What is the band gap of Cs2Ag2SnS4? It is approximately 2.72 eV.

Eg(silver orthoarsenate (Ag3AsO4)) = 1.55 eV.